Cu3GdS3 possesses a band gap of 1.62 eV. GdRh3B is a metal, with no band gap. The conduction band of GdFeO3 lies approximately 2.21 eV above its valence band. Ga2O3 (β) is known to have a band gap of 4.85 eV. Cu0.88Ga0.815Ge0.17S2 is a semiconductor with a band gap of 2.15 eV. With a band gap of 0.41 eV, In0.99Ga0.01As is a narrow-gap material. Take the band gap of CdGa4Sb4Te to be approximately 0.8 eV. PuCoGa5 is a metallic conductor, and has no band gap. For GaV, the band gap is zero. The band gap in In0.8Ga1.2HgSe4 amounts to about 1.89 eV.